Measured properties

## CsP(HO2)2 (P21/m)
Experimental results
elastic constant C15: 5.13 GPa

## Ga2O3 (C2/m)
Experimental results
elastic constant C15: -1.62 GPa

## SiO2 (C2/c)
Experimental results
elastic constant C15: -36.2 GPa